$E_g$(SnS0.34Se1.66) = 1.41 eV.

It takes around 2.7 eV to lift an electron across the band gap of BaSF.

What is the band gap of Nd₂SO₂? It is approximately 4.28 eV.

NaCu₅S₃ is characterized by a band gap of 0.49 eV.

Zn0.07Cd0.93S exhibits a band gap of about 2.5 eV.

The accepted value for the band gap of Ga₂S₃ is about 2.84 eV.

The band gap of Li₂SrSnS₄ is around 3.1 eV.

Ag₆PS₅Cl is a semiconductor whose band gap is 2.01 eV.

For AsSBr, the band gap is 2.5 eV.

The band gap in Na₂SrSnS₄ amounts to about 3.12 eV.